For germanium(IV) selenide, the energy gap is 2.5 eV.

$E_g$(stannous selenide) = 0.9 eV.

With an energy gap of 0.64 eV, SnSe0.7Te0.3 is a semiconductor.

CuGa0.75In0.25Se2 possesses an energy gap of around 1.46 eV.

Trinickel tetraselenide (Ni3Se4) has an energy gap of 0 eV. It is a metal.

The energy gap of bismuth(III) selenide is around 0.27 eV.

The valence and conduction bands of AgFeSe2 are separated by approximately 0.23 eV.

SmMo6Se8 has no energy gap: it is a metal.

Ga2.25As0.75Se2.25's energy gap is around 1.7 eV.

It takes 1.02 eV to lift an electron across the energy gap of hafnium triselenide (HfSe3).